According to lab measurements, CsPb2Cl5 (I4/mcm, tetragonal layered, 300 K) has a unit cell of a = 8.119 Å, c = 14.749 Å.